Values from experiment

composition, source, Néel temperature [K]
Co(SbO2)2 (P42/mbc), measured, 79
"EuAgAs (P63/mmc, roughly, by heat capacity, on a single crystal)", measured, 11.7
"Sr2CuO3 (Immm, by neutron diffraction, on a single crystal)", measured, 5.41
"YbMn2Ge2 (I4/mmm, roughly, of the Mn moments, by neutron diffraction, on a powder, for Mn)", measured, 510
"Ir2NdSi2 (I4/mmm, of the Nd moments, for Nd)", measured, 33
"EuAl2Ge2 (P-3m1, by magnetic susceptibility and heat capacity, on a single crystal)", measured, 27.5
"CaMn2P2 (P-3m1, by magnetic susceptibility and heat capacity, on a single crystal)", measured, 69.8
"CuFeS2 (I-42d, of the Fe moments, for Fe)", measured, 823
"YbMnO3 (Pnma, of the Mn moments, from the magnetic susceptibility, on a bulk sample, for Mn)", measured, 43
"TbGe2Ru2 (I4/mmm, of the Tb moments, by magnetic measurements, for Tb)", measured, 37
"Nd2CuO4 (I4/mmm, of the Cu moments, by neutron scattering, for Cu)", measured, 276
"C2ErNi (Amm2, of the Er moments, by magnetic susceptibility, on a polycrystal, for Er)", measured, 8.5